| Material | Band gap (eV) |
|---|---|
| thallium monoselenide | 0.74 |
| CsZnErSe3 | 2.63 |
| CuGa0.75In0.25Se2 | 1.46 |
| CuGaS1.5Se0.5 | 2.29 |
| SnSe0.8Te0.2 | 0.6 |
| Ag2In2GeSe6 | 1.55 |
| Cs2ZnGe3Se8 | 2.31 |
| Hg2GeSe4 | 1.17 |
| TlGaSnSe4 | 1.95 |
| BaCdGeSe4 | 1.77 |